Table 8. Band gap of some solids
Material	E_g (eV)
BaHgGeSe₄	2.49
Ba₂InO₃F	4.28
BaGe₃	0
Ba₂NiWO₆	3.2